Values from experiment

Researchers measured Ag0.955Lu0.045 (Fm-3m) and found that its unit cell is a = 4.109 Å.
Researchers measured AlCuO2 (P63/mmc) and found that its unit cell is a = 2.858 Å, c = 11.293 Å, 9.99 Å³ per atom.
Researchers measured C7H12Cl2O (P-1, 180 K) and found that its unit cell is 10.62 Å³ per atom.
When Cs6K3AlSb4 (P63/mmc) is measured, the unit cell is a = 11.017 Å, c = 11.588 Å, 43.50 Å³ per atom.
When YH7C6O8 (P21/c, 296 K) is measured, the unit cell is 10.73 Å³ per atom.
Researchers measured CuIn2Se3I (F-43m) and found that its unit cell is a = 5.801 Å.
When Co1.9Al1.1O4 (Fd-3m) is measured, the unit cell is a = 8.096 Å.
Researchers measured RbPH2O2 (Pnma, 298 K) and found that its unit cell is a = 7.984 Å, b = 6.368 Å, c = 7.575 Å, 16.05 Å³ per atom.
When RbSiBiS4 (P21/c, 153 K) is measured, the unit cell is 26.63 Å³ per atom.
When ErB2Rh3 (C2/m) is measured, the unit cell is 12.79 Å³ per atom.
Researchers measured Sr2.975Ce0.025AlO4F (I4/mcm) and found that its unit cell is a = 6.772 Å, c = 11.149 Å.
Researchers measured ScPO4 (I41/amd) and found that its unit cell is a = 6.574 Å, c = 5.791 Å, 10.43 Å³ per atom.
Researchers measured BaZnAsF (P4/nmm, powder) and found that its unit cell is a = 4.235 Å, c = 9.543 Å.
Researchers measured TlH9PtC6N6 (P21/c, 90 K) and found that its unit cell is 11.43 Å³ per atom.
Researchers measured GeH12C2N2O4 (C2/c, 273 K) and found that its unit cell is 7.06 Å³ per atom.
Researchers measured Cu2SnS3 (Cc) and found that its unit cell is a = 6.653 Å, b = 11.537 Å, c = 6.665 Å.
When CoP4H24C6N2O16 (P21/c, 100 K) is measured, the unit cell is 8.12 Å³ per atom.
When Ba4NbMn3O12 (R-3m, powder, trigonal 12-layer hexagonal perovskite, hexagonal setting, 300 K) is measured, the unit cell is a = 5.73 Å, c = 28.162 Å.
Researchers measured K2LiInAs2 (Cmce) and found that its unit cell is a = 12.853 Å, b = 15.514 Å, c = 6.392 Å, 26.55 Å³ per atom.
When GeTe (R3m, polycrystal, 295 K) is measured, the unit cell is a = 4.162 Å, c = 10.672 Å.
Researchers measured SrC2(SN)2 (C2/c) and found that its unit cell is a = 9.855 Å, b = 6.629 Å, c = 8.196 Å.
When Cs3P7Pb2O21 (P-1) is measured, the unit cell is 16.29 Å³ per atom.
When ZrTiO4 (Pbcn) is measured, the unit cell is a = 4.807 Å, b = 5.479 Å, c = 5.034 Å.
Researchers measured Mg3H14S3N2O16 (Cmc21, 296 K) and found that its unit cell is a = 18.229 Å, b = 7.553 Å, c = 9.833 Å, 8.91 Å³ per atom.
When Ti3Nb (Cmcm) is measured, the unit cell is a = 3.19 Å, b = 4.8 Å, c = 4.64 Å.
Researchers measured C9H10BrIO (P-1, 203 K) and found that its unit cell is 12.00 Å³ per atom.
Researchers measured RbCaZrF7 (Cmcm, powder) and found that its unit cell is c = 8.485 Å.
Researchers measured Mg0.2Cd0.8CO3 (R-3c) and found that its unit cell is a = 4.867 Å, c = 16.079 Å.
When Ni3TeO6 (R3, 292 K) is measured, the unit cell is a = 5.109 Å, c = 13.767 Å, 10.37 Å³ per atom.
Researchers measured C6H4O4N3Cl (P-1, 293 K) and found that its unit cell is 11.44 Å³ per atom.
When Cu2WO4 (P1) is measured, the unit cell is 12.58 Å³ per atom.
Researchers measured Zn2AsHO5 (P-1) and found that its unit cell is 11.64 Å³ per atom.